Table 3. Band gap of some solids
Material	Eg (eV)
Ce₃PtIn₁₁	0
CeSF	2.08